Table 1. Energy gap of some solids
Material	Eg (eV)
Mg3Sb1.5Bi0.5	0.28
Al2Ag2Bi2S3Cl8	2.2
AgPbBiSe3	0.48
UBi2	0